| Compound | Band gap (eV) |
|---|---|
| K₂Ag₂Sn₂S₆ | 2.43 |
| SnS0.1Se0.9 | 0.86 |
| SrSn₄ | 0 |
| AgInSnSe₄ | 0.94 |
| BaSn₃ | 0 |
| Cs2SnCl4.86Br1.14 | 4.03 |